OsMo has no band gap: it is a metal. Osmium disulfide is a semiconductor whose band gap is 2.0 eV. Osmium disilicide has a 1.4 eV band gap. Ca2Os2O7 (Eg = 0.24 eV) is a narrow-gap material. B2OsSc is a metallic conductor, and has no band gap. PrOs4As12 is metallic, so its band gap is 0 eV.